LiSrAlF6 has a wider forbidden gap (10.4 eV) than RbCdCO3F (5.35 eV). NH4Be2BO3F2's forbidden gap is about 8.12 eV. With a forbidden gap of around 9.6 eV, K2SiF6 is an insulator.